Cs3BAs2
Band gap: 1.8 eV

V3As
Band gap: 0 eV

In0.91Ga0.09As
Band gap: 0.47 eV

germanium diarsenide (GeAs2)
Band gap: 1.06 eV